Reported measurements

- Mn3SnC (Pm-3m, powder, cubic antiperovskite, for Mn): ordered moment (measured) 2.4 μB
- YMnO3 (P63cm, powder, hexagonal, for Mn, 6 K): ordered moment (measured) 3.2 μB
- SmMn7O12 (C2/m, powder, monoclinic quadruple perovskite I2/m, for Mn, 1.5 K): ordered moment (measured) 3.3 μB
- CoFeMnSi (F-43m, polycrystal, for Mn, 295 K): ordered moment (measured) 2.2 μB
- ErSb (Fm-3m, powder, for Er): ordered moment (measured) 7 μB
- Li2CuO2 (Immm, at 2 K, by neutron diffraction, on a single crystal, for O): ordered moment (measured) 0.11 μB
- Cr2Si2Te6 (R-3, layered rhombohedral, for Cr, 2 K): ordered moment (measured) 2.9 μB
- UAl3Ni2 (P6/mmm, in a longitudinal spin-density wave, at 1.8 K, by neutron diffraction, on a single crystal, for U): ordered moment (measured) 0.24 μB
- Ba0.825K0.175Fe2As2 (Fmmm, for Fe, 1.7 K): ordered moment (measured) 0.68 μB
- LaFe4(CuO4)3 (Im-3, powder, for Fe, 50 K): ordered moment (measured) 4 μB
- NdNi2B2C (I4/mmm, at 1.5 K, by neutron diffraction, on a polycrystal, for Nd): ordered moment (measured) 2.1 μB
- TbInAu (P-62m, give or take 0.18, at 1.5 K, by neutron diffraction, on a polycrystal, for Tb): ordered moment (measured) 9 μB
- Ba0.8K0.2Fe2As2 (Fmmm, for Fe, 1.7 K): ordered moment (measured) 0.65 μB
- La2.8Ca0.2OsO7 (Cmcm, doped, orthorhombic ordered defect-fluorite variant, for Os, 5 K): ordered moment (measured) 1.2 μB
- UN (Fm-3m, for U): ordered moment (measured) 0.75 μB
- Cs2FeAgCl6 (I4/mmm, powder, for Fe, 1.5 K): ordered moment (measured) 3.5 μB
- YMnO3 (P63cm, hexagonal ferroelectric, for Mn): ordered moment (measured) 3 μB
- CsMnBi (P4/nmm, at 8.5 K, by neutron diffraction, on a powder, for Mn): ordered moment (measured) 4.3 μB
- YMnO3 (Pnma, powder, for Mn, 1.7 K): ordered moment (measured) 3.9 μB